Laboratory data

| composition | plasma energy [eV], experimental |
|---|---|
| SrFe2As2 (I4/mmm, in the basal plane, 300 K) | 2.16 |
| TaN1.02 (Fm-3m, film, 295 K) | 9.45 |
| ZrSiS (P4/nmm, in the basal plane, 300 K) | 2.98 |
| LaFePO (P4/nmm, in the basal plane, from the optical conductivity, on a single crystal) | 1.85 |
| Ca2N (R-3m) | 2.78 |
| Nb3SiTe6 (Pnma, along a, at 300 K, by infrared spectroscopy, on a single crystal) | 1.18 |
| PtSe2 (P-3m1, in the basal plane, 10 K) | 1.09 |
| Bi2Rh3Se2 (C2/m, in the basal plane, 295 K) | 3.47 |
| EuB6 (Pm-3m, 6 K) | 0.606 |
| TiSe2 (P-3m1, in the basal plane, 300 K) | 0.992 |
| TaSe2 (P63/mmc, along c) | 0.746 |
| FeSn (P6/mmm, along c) | 2.38 |
| TiN (Fm-3m, film, 295 K) | 7.25 |
| Tl(NiSe)2 (I4/mmm, roughly, in the basal plane, with narrow and broad Drude terms together, at 300 K, by optical reflectance, on a single crystal) | 4.51 |
| Ba2Ti2Fe2As4O (I4/mmm, roughly, in the basal plane, at 300 K, from two-Drude fits to optical conductivity, on a single crystal) | 2.68 |
| Zr0.542Ti0.458N1.092 (Fm-3m, film) | 6.96 |
| GdCu2Ge2 (I4/mmm, in the basal plane, 13 K) | 3.36 |
| NbN1.06 (Fm-3m, film, 295 K) | 9.15 |
| Al (Fm-3m) | 12.5 |
| YB6 (Pm-3m, by optical spectroscopy, on a single crystal) | 5.2 |